The conduction band of AgH₃C₄IN lies 2.92 eV above its valence band. Indium(III) hydroxide (In(OH)₃) exhibits a gap of around 5.15 eV. What is the gap of NH₄H₂PO₄? It is approximately 6.8 eV. It takes about 3.7 eV to lift an electron across the gap of K₃GeS₃(OH)(H₂O). Consider C₂₂H₁₄ (P-1), which has a gap of 1.78 eV. Lanthanum(III) hydride has a gap of 1.87 eV. The gap in C₂₂H₂₂N₂O₂S₂ amounts to 2.73 eV. Ca₅Bi₂(NH)₂ possesses a gap of around 0.94 eV. Consider Ba1.812H2.618Br, which has a gap of 3.1 eV. SrAlSiH has a 0.63 eV gap.